compound	saturation moment per atom (measured) [μB]
Gd0.076923Fe0.461538Ga0.461538 (Immm, 5 K)	0.34